| Compound | Band-gap energy (eV) |
|---|---|
| LaRhSb | 0 |
| LaNbO4 | 4.35 |
| LaBiSSeO | 0.5 |
| LaPb3 | 0 |
| La3Pd4Ge4 | 0 |
| LaPt4Ge12 | 0 |